Magnesium telluride (MgTe) and Sr₂Mg(BO₃)₂ have bandgaps of 3.5 and 7.21 eV, respectively.

Consider magnesium heptaboride, which has a bandgap of 1.9 eV.

The bandgap of MgBi₂O₆ is 1.8 eV.

Cesium magnesium iodide possesses a bandgap of 4.8 eV.

The accepted value for the bandgap of Mg0.27Zn0.73O is approximately 3.92 eV.

It takes 2.0 eV to lift an electron across the bandgap of dimagnesium cobalt pentahydride.

The bandgap in magnesium thioaluminate amounts to around 4.14 eV.

MgY₂S₄ is a semiconductor with a bandgap of approximately 2.38 eV.

The accepted value for the bandgap of LiLaMgWO₆ is around 3.7 eV.